Dy(FeGe)2 has a band gap of 0 eV. It is a metal.

SrGeOS2 is a wide-gap material. Its band gap is 3.9 eV.